{"formula": "NaAsF6 (R-3): Slope with hydrostatic pressure, dTt/dP, of the temperature (near room temperature) at which rhombohedral R-3 NaAsF6 turns cubic on heating; positive means that compression raises the transition temperature and stabilises the rhombohedral phase", "source": "experimental", "value [K/GPa]": 310}
{"formula": "Te2Pd (P-3m1): Pressure slope dTc/dP of the superconducting transition temperature of PdTe2 between 1 GPa (1.8 K) and 5.5 GPa (0.82 K); negative means Tc falls under compression", "source": "experimental", "value [K/GPa]": -0.22}